Gap
- CsBe2BO3F2: 8.23 eV
- CsSn0.28Ge0.72Br3: 2.3 eV
- BaCsFe4As4: 0 eV
- Cs2NaInCl6: 4.9 eV